Table 9. Band gap of some solids
Material	Eg (eV)
Li0.8Zn0.2Ge1.8Ga0.2N3	3.54
Li₄P₂S₆	3.74
Li₃Bi	0.7
LiBr	7.6
Li₂MgSnSe₄	2.62
Li₂La₂Ti₃O₁₀	3.64
LiGe₂N₃	4.16
Li₂IrSi₃	0
Cu0.11Li0.89GaO2	3.0
LiCdP	1.3